For NbAgSe2O7, the band gap is approximately 3.12 eV.

SnSe2 is a semiconductor whose band gap is about 1.0 eV.